PrFeO3 (E_g = 1.99 eV) is a semiconductor. HoFeO3 has a 2.07 eV bandgap. Cs2NaFeCl6 is a semiconductor. Its bandgap is approximately 2.07 eV. For Fe3Th7, the bandgap is zero. Gd2FeSbO7 is characterized by a bandgap of 2.15 eV. Going from FeP4 to LuFe2O4, the bandgap rises from 0.32 eV to 0.5 eV. For FeGe, the bandgap is zero. CaFeOS (E_g = 1.43 eV) is a semiconductor. CFe2Si2Y2 is metallic, so its bandgap is 0 eV.